Measured properties

| formula | value [GPa], lab-measured |
|---|---|
| Zr (P63/mmc, polycrystal): Linear modulus of the c axis of cold-rolled hcp Zr under hydrostatic pressure, -c dP/dc at zero pressure (positive: c shrinks as pressure rises), from a third-order Birch-Murnaghan fit with c0 = 5.1496 A and pressure derivative 21.93 | 300.81 |
| TiSe2 (P-3m1, 1T trigonal to 4O orthorhombic): onset of 1T (P-3m1) to 4O (Pnma) transition, new diffraction peaks above this pressure | 15 |
| VN (Fm-3m, 295 K): Pressure up to which the cubic rock-salt structure persists at room temperature with no phase transition (the highest pressure reached, so a lower bound on any transition pressure) | 76 |
| C18H12 (C2/c, powder): Highest hydrostatic pressure reached (helium medium) up to which chrysene keeps its ambient monoclinic lattice, compressing continuously with no structural transition in powder X-ray diffraction; a lower bound on its stability range, not a transition pressure | 20 |
| NiS2 (Pa-3, pyrite): insulator to metal transition at low temperature | 3 |
| SiO2 (P3221): Isotropic Young's modulus (Voigt-Reuss-Hill) of SiO2 in the alpha-cristobalite (P41212) structure at room temperature; the value itself, against 95.6 GPa for quartz (P3221) | 65.2 |
| BaTiO3 (Amm2): Critical pressure at which the ferroelectric orthorhombic-rhombohedral transition temperature, which pressure lowers, reaches 0 K, so that the orthorhombic phase replaces the rhombohedral one as the ground state; extrapolated from the squared transition temperature, which is linear in pressure above 4 GPa | 5.4 |
| Ga2O3 (C2/m): Pressure at which monoclinic beta-Ga2O3 begins its gradual, irreversible transition to rhombohedral alpha-Ga2O3 on quasihydrostatic compression in nitrogen (lower end of the reported 6.5-7 GPa; the transition extends to about 40 GPa) | 6.5 |
| NbAs (I41md, powder, 295 K): Zero-pressure bulk modulus K0 = -V dP/dV of tetragonal NbAs, from the fall of cell volume with pressure over 0 to 14.1 GPa at room temperature (mean of three equation-of-state fits with K0' free, fitted K0' = 10.9) | 179.6 |
| Mo2C (Pbcn, powder): Resistance of the cell volume to pressure: zero-pressure bulk modulus K0 = -V dP/dV from X-ray compression data, with K0' = 6.2(3). Positive means the volume shrinks as pressure rises; uncertainty 5 GPa | 307 |
| GdTaO4 (P2/c, powder): Approximate pressure at which M'-fergusonite GdTaO4 (P2/c), compressed in a diamond anvil cell (pressure, not biaxial strain), undergoes a reversible first-order isosymmetric transition; the volume drops by nearly 6% and the Ta coordination rises from 6 to 8 | 19 |
| GaSe (P63/mmc): Indentation hardness of GaSe doped with 0.35 wt% Al (assigned by the authors to Ga and interstitial sites, not Se sites), raised from 0.87 GPa in pure GaSe | 2.79 |